Cu2Tl2SnS4 is a semiconductor whose forbidden gap is 1.4 eV.

Tl0.9In0.9Sn0.1Se2's forbidden gap is 1.66 eV.

Ca2Sn ($E_g$ = 0.9 eV) is a semiconductor.

CaSnO3 ($E_g$ = 4.4 eV) is a wide-gap material.

RhSn2 is a metal, with no forbidden gap.

Nb5GaSn2 has no forbidden gap: it is a metal.

It takes around 2.6 eV to lift an electron across the forbidden gap of K3Rb3Zn4Sn3Se13.

For NbNi2Sn, the forbidden gap is zero.

Sr2ZnSn2OS6 possesses a forbidden gap of approximately 3.52 eV.

The forbidden gap of Pd2YSn is 0 eV, as it is metallic.